C₂₄H₅₆BiI₉N₄ (E_g = 1.58 eV) is a semiconductor.

Ge(BiTe₂)₂ has a 0.2 eV energy gap.

The energy gap of bismuth oxide bromide (BiOBr) is 2.75 eV.

Bismuth titanium niobate is a wide-gap material with an energy gap of around 3.1 eV.